The conduction band of KCdCO3F lies approximately 5.11 eV above its valence band. KBiSe2 (alloy) exhibits a bandgap of approximately 0.84 eV.